Values from experiment

[measured] La0.52Y0.48 (R-3m, 9-layer polytype): unit cell = a = 3.704 Å, c = 26.624 Å
[measured] Ga3Ir (P42/mnm, powder): unit cell = a = 6.465 Å, c = 6.568 Å
[measured] Nb0.95Ni0.05B2 (P6/mmm): unit cell = a = 3.096 Å, c = 3.227 Å
[measured] Ce2Au2Cd (P4/mbm, powder, tetragonal Mo2FeB2 type): unit cell = a = 8.049 Å, c = 3.934 Å
[measured] ScIrGe (Pnma, powder): unit cell = a = 6.453 Å
[measured] EuPdSb (Pnma): unit cell = a = 7.625 Å
[measured] NH5ZnC3O2S (P212121, 150 K): unit cell = a = 6.025 Å, b = 8.838 Å, c = 9.402 Å, 9.63 Å³ per atom
[measured] NaCdCo2F7 (Fd-3m, cubic pyrochlore, Na/Cd disordered on 16d, 200 K): unit cell = a = 10.349 Å
[measured] Tl3AsSe3 (R3m): unit cell = a = 9.87 Å, c = 7.094 Å, 28.50 Å³ per atom
[measured] Ti0.872Zr0.208Al0.92 (P4/mmm): unit cell = c = 4.106 Å
[measured] GdCd3 (P63/mmc, powder): unit cell = a = 6.623 Å, c = 4.933 Å
[measured] PrOsPO (P4/nmm): unit cell = a = 4.021 Å, c = 8.241 Å
[measured] SnH9C6N2Cl3O5 (P-1, 120 K): unit cell = 12.87 Å³ per atom
[measured] Mo0.458W0.542Te2 (Pmn21, 300 K): unit cell = c = 13.955 Å
[measured] Ti3GeC2 (P63/mmc, powder): unit cell = a = 3.084 Å, c = 17.8 Å
[measured] EuNi1.64Sb2 (I4/mmm, 295 K): unit cell = a = 4.354 Å, c = 10.631 Å